CdTe exhibits a band gap of 1.48 eV. Another example is CuTeBr, with a band gap of 1.4 eV. Li2ZrTeO6 is known to have a band gap of approximately 4.06 eV. Take the band gap of MnZnTe2 to be 2.0 eV. For Cd0.95Mn0.05Te, $E_g$ = 1.66 eV. The conduction band of Sm2Te3 lies 0.7 eV above its valence band.